Band gap
- CuFe2Ge2: 0 eV
- UPt2Ge2: 0 eV
- BeGeN2: 4.9 eV
- Mn5Ge3: 0 eV
- Cu2PbGeS4: 1.55 eV
- AgGaGe2Se6: 2.15 eV
- RuSi0.5Ge0.5: 0.2 eV
- Mg2GeSe4: 2.02 eV
- Si0.046Ge0.945Sn0.009: 0.7 eV
- Na2In2GeS6: 3.17 eV